It takes 3.4 eV to lift an electron across the band gap of Sb4Cl2O5.

The band gap in Ba4SiSb2Se11 amounts to 1.43 eV.

Another example is Gd4GaSbS9, with a band gap of around 2.41 eV.

K6Sb12O18(SbS3)2 is known to have a band gap of approximately 2.25 eV.

Sb2Se1.5Te1.5 is characterized by a band gap of approximately 0.09 eV.

How wide is the band gap in Y2GdSbO7? It's approximately 2.44 eV.

The conduction band of Ca2InSbO6 lies 4.5 eV above its valence band.

What is the band gap of BaGa2Sb2? It is about 0.35 eV.

It takes approximately 1.0 eV to lift an electron across the band gap of MnSb2S4.

Ga0.6In0.4Sb is a narrow-gap material. Its band gap is 0.4 eV.